The band gap in CdSe0.4Te0.6 amounts to approximately 1.4 eV. BaHgSe₂'s band gap is 1.56 eV. Take the band gap of Ba₂BiInSe₅ to be approximately 1.4 eV. What is the band gap of Lu₂EuSe₄? It is about 1.7 eV. The accepted value for the band gap of Ge₂SeS is 1.28 eV. BaFe1.79Se3's band gap is approximately 0.3 eV. The band gap is 4.39 eV in Cd₃Se₃O₁₀, against 2.24 eV in Ba₂GdInSe₅. CsCdGdSe₃ is a semiconductor. Its band gap is about 2.6 eV. The band gap in CdIn₂Se₄ (α) amounts to around 1.51 eV.